The conduction band of Mn0.5Cd0.5S lies about 2.24 eV above its valence band.

LaYbS₃ is a semiconductor whose band gap is 1.6 eV.

$E_g$(Cu₃HoS₃) = 1.65 eV.

For Cs₂Hg₆S₇, the band gap is around 1.63 eV.

Pb0.975Na0.025Se0.5S0.25Te0.25 has a band gap of about 0.28 eV.

The band gap in gallium monosulfide amounts to 2.5 eV.

CdIn₂Se₂S₂ possesses a band gap of 1.95 eV.

Cu0.88Ga0.815Ge0.17S2 is characterized by a band gap of about 2.15 eV.

How wide is the band gap in gadolinium fluorosulfide? It's around 2.53 eV.

Cu₃DyS₃ has a 1.6 eV band gap.